Sc2S3
Forbidden gap: 2.8 eV

GeS0.46Se0.54
Forbidden gap: 1.36 eV

Li4CdSn2S7
Forbidden gap: 2.59 eV

In2FeS4
Forbidden gap: 1.38 eV

NaSbS2
Forbidden gap: 1.73 eV

PdS2
Forbidden gap: 0.7 eV

CuGaS2
Forbidden gap: 2.43 eV

CsGaS3
Forbidden gap: 2.78 eV

K6Sb12O18(SbS3)2
Forbidden gap: 2.25 eV

ScCuS2
Forbidden gap: 2.05 eV